How wide is the gap in BaMnSnS₄? It's approximately 1.9 eV.

The gap is 2.59 eV in Li₄CdSn₂S₇, against 2.4 eV in SnI₂.

Sn₃Th is metallic, so its gap is 0 eV.

Cu₂CdSnSe₄ and K₂Sn₂S₅ have gaps of 0.94 and 2.36 eV, respectively.

What is the gap of NbSn₂? It has none, as it is a metal.

What is the gap of UCoSn? It has none, as it is a metal.

The accepted value for the gap of Cs2SnI0.43Cl5.57 is 3.32 eV.

Na₃CuSnSe₄ is characterized by a gap of 2.07 eV.